The bandgap is 5.33 eV for Zn2BHO4, 0 eV for vanadium diboride, 0 eV for terbium dodecaboride and 0 eV for dimanganese boride (Mn2B).